Measured properties

As measured, KCrH4C4O10 (C2/m, 298 K) is found to have a unit cell of 11.79 Å³ per atom.
Mn3Cu0.85Ni0.15N0.90 (Pm-3m, 295 K) was studied experimentally, and its unit cell equals a = 3.906 Å.
As measured, Mg0.94Pb0.06 (P63/mmc) is found to have a unit cell of a = 3.213 Å, c = 5.241 Å.
As measured, C46H44N6O2 (P-1, 100 K) is found to have a unit cell of a = 10.136 Å, b = 10.2 Å, c = 10.494 Å.
As measured, Li2PbF6 (P-31m, powder, 293 K) is found to have a unit cell of c = 4.663 Å.
As measured, EuNdCuSe3 (Pnma, orthorhombic Eu2CuS3 type, Pnma setting, 293 K) is found to have a unit cell of a = 10.87 Å, b = 4.131 Å, c = 13.366 Å.
Cs3Sb4F15 (P21/c, 295 K) was studied experimentally, and its unit cell equals 12.75 Å³ per atom.
As measured, Na6U2Mo4O21 (P-1) is found to have a unit cell of 14.33 Å³ per atom.
As measured, C5H6S2 (P-1, 293 K) is found to have a unit cell of 11.24 Å³ per atom.
Ru0.97W0.03B2 (Pmmn) was studied experimentally, and its unit cell equals a = 2.872 Å, b = 4.641 Å.
As measured, CsTmZnSe3 (Cmcm, 153 K) is found to have a unit cell of a = 4.104 Å, b = 15.825 Å, c = 10.818 Å, 29.27 Å³ per atom.
As measured, RbGd3F10 (P63mc, 293 K) is found to have a unit cell of a = 8.354 Å, c = 13.649 Å, 14.73 Å³ per atom.
As measured, B8P2H27IrC6S (P-1, 293 K) is found to have a unit cell of 9.82 Å³ per atom.
As measured, Nb2O5 (I4/mmm) is found to have a unit cell of a = 20.44 Å, c = 3.832 Å, 14.29 Å³ per atom.
CdInGaS4 (P3m1) was studied experimentally, and its unit cell equals a = 3.915 Å, c = 12.725 Å, 24.13 Å³ per atom.
As measured, Pr2CdNi2 (P4/mbm) is found to have a unit cell of a = 7.529 Å, c = 3.809 Å, 21.60 Å³ per atom.
As measured, Rb2CdCl4 (I4/mmm, 295 K) is found to have a unit cell of a = 5.195 Å, c = 16.13 Å.
EuAl20V2 (Fd-3m) was studied experimentally, and its unit cell equals a = 14.581 Å, 16.85 Å³ per atom.
NaZn2P2HO8 (P-1, 297 K) was studied experimentally, and its unit cell equals 12.90 Å³ per atom.
As measured, NaMnBi (P4/nmm, powder, 16 K) is found to have a unit cell of a = 4.527 Å, c = 7.672 Å.
Sr9Fe6F2 (I41) was studied experimentally, and its unit cell equals a = 20.338 Å, c = 14.668 Å, 44.61 Å³ per atom.
As measured, PtSb2 (Pa-3, powder) is found to have a unit cell of a = 6.43 Å.
Eu(GePt)2 (P21/c) was studied experimentally, and its unit cell equals a = 9.731 Å, b = 4.446 Å, c = 8.823 Å.
LaCN2Cl (P21/m, 293 K) was studied experimentally, and its unit cell equals a = 5.33 Å, b = 4.03 Å, c = 7.545 Å.